NaSbSe2 is a semiconductor whose bandgap is approximately 1.3 eV.

NaAsS2 is a semiconductor whose bandgap is 2.23 eV.

Another example is Bi0.5Na0.5TiO3, with a bandgap of around 3.3 eV.

The bandgap of NaAsSe2 (1.87 eV) is narrower than that of NaLa(WO4)2 (4.07 eV).

Consider Na2HC3N3O3, which has a bandgap of 5.06 eV.